Co2B is a metal ($E_g$ = 0 eV). NiB has no band gap: it is a metal. BiB2O4F has a band gap of approximately 4.43 eV. For GdRh3B, the band gap is zero. How wide is the band gap in Li2B4O7? It's 10.1 eV. The band gap in BAs amounts to 1.82 eV.